With a band gap of 4.61 eV, gallium orthotantalate is a wide-gap material.

The accepted value for the band gap of silver(I) oxide is 1.2 eV.

How wide is the band gap in Ca2.5Sr0.5Ti2O7? It's around 3.9 eV.

Consider dysprosium vanadate, which has a band gap of approximately 3.72 eV.

Lead bismuth niobate (PbBi2Nb2O9) is known to have a band gap of 2.88 eV.

Take the band gap of europium(III) oxide to be 4.3 eV.